compound	value (experimental) [1e20 cm-3]
SnO (P4/nmm, film): Lower bound on the solubility of Ga in SnO films grown by MBE at 350-400 degC: the highest Ga concentration (about 2.2% of the Sn sites) at which the film was still phase-pure SnO. At 1.2e21 cm-3 (about 4%) beta-Ga2O3 appeared and the SnO reflection was lost. A growth limit, not an equilibrium one	6.4
GeTe (R3m, polycrystal, 300 K): Hall hole concentration at 300 K with 8% of the Ge in GeTe replaced by Ag; up from 8e20 cm-3 in undoped GeTe	30